The energy gap in PbTb₂Te₄ amounts to 0.49 eV. TbTaO₄ is a wide-gap material whose energy gap is approximately 4.0 eV. Cu₃TbS₃ is known to have an energy gap of about 1.62 eV. For Sr₂YTaO₆, the energy gap is around 4.7 eV. What is the energy gap of TaFeSb? It is 0.53 eV. Ta₂PdSe₆ is metallic, so its energy gap is 0 eV.